| Crystal | Band-gap energy (eV) |
|---|---|
| Nb4Sn | 0 |
| NbBe2 | 0 |
| SrNbO2N | 1.8 |
| Sr2YNbO6 | 3.9 |
| ScNb(PbO3)2 | 3.2 |
| NbO2 | 0.88 |